CeRu2Si2 is metallic, so its bandgap is 0 eV.

RuSb2 is a narrow-gap material with a bandgap of about 0.3 eV.